Laboratory data

Measurements on K5Mo4O14F (C2/c, 293 K) yield a unit cell of 16.6 Å³ per atom. By experiment, one obtains for Li4Pr3Ge4 (Immm, 200 K) a unit cell of a = 4.44 Å, b = 6.84 Å, c = 14.74 Å, 20.4 Å³ per atom. By experiment, one obtains for FeAu (Fm-3m, 300 K) a unit cell of a = 3.9 Å. Measurements on Fe3PO7 (R3m, powder, rhombohedral, hexagonal setting, 300 K) yield a unit cell of a = 8.01 Å, c = 6.86 Å. By experiment, one obtains for ZnSO4 (Pnma) a unit cell of a = 8.58 Å, b = 6.73 Å, c = 4.77 Å, 11.5 Å³ per atom. Measurements on TiS2 (P-3m1, 1T, CdI2-type) yield a unit cell of a = 3.41 Å, c = 5.7 Å. Measurements on CaB2O4 (Pccn) yield a unit cell of a = 8.38 Å, b = 13.82 Å, c = 5.01 Å, 10.4 Å³ per atom. Measurements on Mn3PdN (Pm-3m) yield a unit cell of a = 3.98 Å, 12.6 Å³ per atom. By experiment, one obtains for NaHoF4 (P-6) a unit cell of a = 5.98 Å, c = 3.54 Å. Measurements on Pd2.696Au0.448Sn0.856 (Pm-3m) yield a unit cell of a = 3.99 Å. By experiment, one obtains for CsEuS2 (R-3m) a unit cell of a = 4.14 Å, c = 24.03 Å. Measurements on C6HF4N (P21/c, 103 K) yield a unit cell of 11.5 Å³ per atom. Measurements on LaMg3 (Fm-3m) yield a unit cell of a = 7.48 Å, 26.2 Å³ per atom. Measurements on Na0.94K0.06CN (Pmmn, 5 K) yield a unit cell of a = 3.66 Å, b = 5.51 Å, c = 4.83 Å. Measurements on Y1.96Er0.02Zr0.02O3 (Ia-3, doped, cubic yttria (bixbyite)) yield a unit cell of a = 10.6 Å. Measurements on Li3SrMnN3 (R-3, 295 K) yield a unit cell of a = 5.86 Å, c = 19.09 Å. By experiment, one obtains for Y4TiSi2O9F6 (Cmcm) a unit cell of a = 14.95 Å, b = 10.63 Å, c = 7.04 Å, 12.7 Å³ per atom. By experiment, one obtains for KAuF6 (R-3, 200 K) a unit cell of c = 7.32 Å. Measurements on C7H7Cl5Ru (P-1, 173 K) yield a unit cell of 13.8 Å³ per atom. By experiment, one obtains for SrBr2 (P4/n) a unit cell of a = 11.62 Å, c = 7.13 Å, 32.1 Å³ per atom. By experiment, one obtains for Rb2SnCl6 (Fm-3m) a unit cell of a = 10.1 Å, 28.6 Å³ per atom. Measurements on La5MgRe3O16 (P-1) yield a unit cell of 12.9 Å³ per atom. Measurements on NbIrSn (F-43m) yield a unit cell of a = 6.18 Å. Measurements on BiF3 (P-43m) yield a unit cell of a = 5.85 Å, 12.5 Å³ per atom.